How wide is the bandgap in Sr2GeGa2S6O? It's 3.15 eV. The bandgap in Cu1.92Zn0.98Ge0.18Si0.85Se4 amounts to around 1.95 eV. The bandgap is 4.13 eV in lithium thiogermanate, against 1.48 eV in MnCu2GeSe4. For Ge2Ir2La, the bandgap is zero. Another example is GeSnS3, with a bandgap of 2.23 eV.